formula, source, value [GPa]
"YVO4 (I41/amd, powder, zircon to scheelite): zircon-to-scheelite transition on compression, non-reversible", measured, 8.5
"ZnTe (F-43m, powder): Pressure at which zinc-blende ZnTe begins to turn into the cinnabar (P3121) phase on compression in neon: 9.6 GPa. Cinnabar gives way to Cmcm at 12.1 GPa, and no rocksalt phase was seen", measured, 9.6
"SiO2 (Cc): Hydrostatic pressure at which monoclinic (Cc, MC-type) tridymite transforms on compression at room temperature to PO-10 tridymite; PO-10 is retained when the pressure is released", measured, 0.4
"CdTe (Fm-3m, rock-salt to Cmcm, 300 K): rock-salt to Cmcm transition on compression", measured, 10
"LaSb (Fm-3m): Pressure at which rock-salt (B1) LaSb transforms on compression to a primitive tetragonal (distorted CsCl-type, P4/mmm) phase, approximate", measured, 11
SrS (Fm-3m): Pressure at which rock-salt (B1) SrS is observed to transform to the CsCl-type (B2) structure on compression, measured, 18
"Li2S (Fm-3m, powder, 298 K): Approximate pressure at which cubic antifluorite Li2S transforms reversibly to the orthorhombic (anticotunnite-type, Pnma) phase, on increasing pressure at 298 K", measured, 12
"CuSbS2 (Pnma): Zero-pressure bulk modulus K0 of Pnma CuSbS2, from a third-order Birch-Murnaghan fit to cell volume against hydrostatic pressure up to 10.7 GPa (V0 = 332.4 A^3, K' = 6.9)", measured, 49